The gap is 2.3 eV for lead hexaferrite (PbFe₁₂O₁₉) and 0 eV for Sr₂MoO₄.